The bandgap is 5.79 eV for RbZn2BBr2O3, 1.83 eV for Rb2Ag2GeSe4, 0 eV for Re24Sc5, 0 eV for NbRe, 0 eV for TaReSi and 0 eV for V3Re.